The bandgap of Bi0.5Na0.5TiO3 is around 3.3 eV. KBiFe2O5 is a semiconductor whose bandgap is around 1.6 eV.